Table 7. Forbidden gap of some solids
Material	E_g (eV)
NaInS0.5Se1.5	2.48
zinc aluminum selenide	3.5
Mg(ScSe2)2	2.3
Nb3Se12I	0.2
Ba3Sc2Ag2Se2O5	2.58
Lu2EuSe4	1.7
Ba3In2Cu2Se2O5	1.32
Na2MnGe2Se6	1.93
SnSe0.8Te0.2	0.6
Pb2GeSe4	1.42